Take the band gap of KEuSiS₄ to be 1.72 eV.

Another example is Mg₂Si, with a band gap of 0.78 eV.

The conduction band of EuCu₂SiS₄ lies approximately 2.36 eV above its valence band.

ZrSiO₄ possesses a band gap of about 6.5 eV.

CaAl₂Si₂ is a metallic conductor, and has no band gap.

It takes 3.28 eV to lift an electron across the band gap of Ag₂ZnSiS₄.